PrNi5 is metallic, so its gap is 0 eV.

PrTi2Al20 is metallic, so its gap is 0 eV.

For dipraseodymium trioxide (Pr2O3), $E_g$ = 3.8 eV.

The conduction band of Pr3IrO7 lies approximately 0.5 eV above its valence band.

The gap in Pr0.5Sr0.5MnO3 amounts to 0.3 eV.

PrCu2Si2 has a gap of 0 eV. It is a metal.

With a gap of about 4.74 eV, praseodymium scandium oxide is a wide-gap material.

PrAu2Si2 is metallic, so its gap is 0 eV.

Polonium (Po) is metallic, so its gap is 0 eV.

What is the gap of La3Pd4Si4? It has none, as it is a metal.